The valence and conduction bands of potassium bismuthate are separated by 2.04 eV.

Another example is silver orthomolybdate (Ag₂MoO₄), with a bandgap of 3.38 eV.

Take the bandgap of copper(II) metaborate (CuB₂O₄) to be around 4.0 eV.

What is the bandgap of niobia (Nb₂O₅)? It is approximately 3.4 eV.

BiZn₂VO₆ ($E_g$ = 2.4 eV) is a semiconductor.

Li0.031Ni0.969O is a wide-gap material whose bandgap is around 3.84 eV.

Take the bandgap of Zn₂BHO₄ to be around 5.33 eV.

The bandgap in Na₂Ta₄O₁₁ amounts to around 4.3 eV.

C12A7 has a 7.0 eV bandgap.

The bandgap in cadmium metatitanate amounts to 2.8 eV.